Fe2P (P-62m): Approximate Ni content up to which Ni replacing Fe in Fe2P enters only the tetrahedral metal site (3f); beyond it Ni goes almost randomly onto the tetrahedral and pyramidal sites | experimental | value 30 mol % Ni2P